| Material | Gap (eV) |
|---|---|
| ErCrO3 | 3.28 |
| AgInO2 | 1.92 |
| Lu0.5Nd0.5VO4 | 3.65 |
| Bi2InTaO7 | 2.81 |
| BiOBr0.125I0.875 | 1.75 |
| Ca3Ti2O7 | 3.94 |